The bandgap in Pb0.93Sn0.07Te amounts to around 0.16 eV.

How wide is the bandgap in PbSb2S4? It's 1.13 eV.

For Na2MgPb, the bandgap is zero.

PbCl2 possesses a bandgap of 4.88 eV.

Eg(CsPbBr1.2Cl1.8) = 2.65 eV.

How wide is the bandgap in PbCrO4? It's 2.3 eV.